chromium tribromide
Band gap: 1.48 eV

triniobium octabromide
Band gap: 0.37 eV